Na3BiO4
Forbidden gap: 2.61 eV

SrSnO3
Forbidden gap: 4.16 eV

Co0.6Zn0.4Fe2O4
Forbidden gap: 1.32 eV

ZnMn2O4
Forbidden gap: 1.7 eV

ScV0.6P0.4O4
Forbidden gap: 3.2 eV

InOOH
Forbidden gap: 3.7 eV

SrNb2V2O11
Forbidden gap: 2.01 eV

EuCu3Fe4O12
Forbidden gap: 0.12 eV

PbO2
Forbidden gap: 1.7 eV

Ca2CuO2Cl2
Forbidden gap: 2.04 eV